ZnS0.7O0.3
Energy gap: 3.1 eV

CuY3GeS7
Energy gap: 2.12 eV

HfS1.6Se0.4
Energy gap: 1.73 eV

zinc disulfide (ZnS2)
Energy gap: 2.7 eV